Consider AgBi3S5, which has a band gap of 0.6 eV.

With a band gap of about 2.4 eV, BaSnS2 is a semiconductor.